Eg(Ba₂SnS₃F₂) = 3.21 eV.

For BaZr0.84Fe0.16O3, the band gap is approximately 3.0 eV.

Going from Ag₂BaSiSe₄ to Ba1.25Sr0.75ZnWO6, the band gap rises from 1.83 eV to 3.34 eV.

The valence and conduction bands of Ba₂ThS₆ are separated by 2.46 eV.

How wide is the band gap in BaGdCuSe₃? It's approximately 1.96 eV.

With a band gap of about 3.27 eV, Ba₃Sc₂Cu₂S₂O₅ is a wide-gap material.

Ag₂BaGeS₄ exhibits a band gap of 2.12 eV.

The accepted value for the band gap of barium monoaluminate is 5.8 eV.

For BaBiBS₄, Eg = 2.34 eV.